Measured properties

Sc2S3 (Fddd, 1170 K): Solid-solubility limit of titanium, added as TiS2 (nominally Ti4+), in the Sc2S3 phase at 1170 K: the largest TiS2 content along the Sc2S3-TiS2 join at which the Sc2S3 structure stays single-phase, in mol % TiS2 (12 mol % is about 6.4% of the metal atoms) | measured | value 12 mol % TiS2